CuPS3
Band gap: 2.2 eV

Zn3Pb3TeP2O14
Band gap: 4.9 eV

V3PN
Band gap: 0 eV

AlPO4
Band gap: 8.1 eV